Table 7. Band-gap energy of some solids
Material	Eg (eV)
Be₅Ir	0
LiGa₂Ir	0
IrCr₃	0
Ta₃Ir	0
LaIr₂Si₂	0
Pr₃IrO₇	0.5
La₃Ir₄Sn₁₃	0
iridium (Ir)	0
K₂Ag₂SnSe₄	1.8
KMnCuTe₂	0.95